GePb4Se5
Band gap: 0.35 eV

Pb0.97Ge0.03Se
Band gap: 0.25 eV

Ag6Ge10P12
Band gap: 0.76 eV

Zn0.9Ge0.9Ga0.2N2
Band gap: 3.05 eV

GeS0.63Se0.37
Band gap: 1.42 eV

GeSnS3
Band gap: 2.23 eV

CsBa2GeS4Cl
Band gap: 3.33 eV

SrHgGeSe4
Band gap: 2.42 eV

SrGe2O3S2
Band gap: 3.73 eV

Ge(SeO3)2
Band gap: 5.27 eV